The valence and conduction bands of La4Ge3S6O6 are separated by approximately 3.67 eV.

How wide is the energy gap in LaFS0.81Se0.19? It's about 2.53 eV.